compound	unit cell (measured)
NbC0.62N0.36 (Fm-3m)	a = 4.453 Å
C7H4Cl2O (P21/c, 120 K)	a = 3.789 Å, b = 13.778 Å, c = 13.037 Å
Cr2P4Pb3O16 (P21/c, 293 K)	13.24 Å³ per atom
CeB5H7NO15 (P21/c, 173 K)	9.29 Å³ per atom
C6H6FeN3O2S (P-1, 273 K)	11.46 Å³ per atom
B (R-3m, 297 K)	a = 10.949 Å, c = 23.785 Å, 7.84 Å³ per atom
TlCu4S3 (P4/mmm, powder, 4 K)	c = 9.294 Å
Sr2MgMoO6 (I4/m, powder, 298 K)	a = 5.571 Å, c = 7.923 Å
Ta3Bi7O18 (C2/m, 293 K)	14.47 Å³ per atom
Co3Sb4(OF)6 (I-43m)	a = 8.176 Å
Ta0.4Ti0.15V0.15Cr0.15Nb0.15Se2 (P-3m1)	a = 3.497 Å, c = 6.124 Å
PdCrO2 (R-3m, powder, delafossite, hexagonal setting, 300 K)	a = 2.923 Å, c = 18.093 Å